- CsMnCo(CN)6 (F-43m, powder): bulk modulus (experimental) 31 GPa
- InAs (F-43m): bulk modulus (experimental) 58 GPa
- ErH3 (P-3c1): bulk modulus (experimental) 77 GPa
- C6I6 (P21/c, powder): bulk modulus (experimental) 10.3 GPa
- TiO2 (P21/c, powder): bulk modulus (experimental) 290 GPa
- SiO2 (P3121, alpha-quartz): bulk modulus (experimental) 37.1 GPa
- Yb2Si2O7 (C2/m): bulk modulus (experimental) 141 GPa
- CaMg(SiO3)2 (C2/c): bulk modulus (experimental) 114.6 GPa